Tetratitanium heptoxide has a 0.25 eV bandgap.

The valence and conduction bands of CsIO₂F₂ are separated by 4.5 eV.

What is the bandgap of Sb₂PbO₆? It is 3.54 eV.

Rh₂O₃ (I)'s bandgap is approximately 1.4 eV.

The accepted value for the bandgap of CaMnGe₂O₆ is approximately 3.44 eV.

The bandgap in BiGdO₃ amounts to 2.25 eV.

Consider Ca₂FeClO₃, which has a bandgap of around 2.19 eV.

The bandgap in Sr₂GaO₃CuSe amounts to 1.86 eV.

It takes about 2.08 eV to lift an electron across the bandgap of ferrous niobate.

Ditantalum pentoxide is a wide-gap material with a bandgap of approximately 4.0 eV.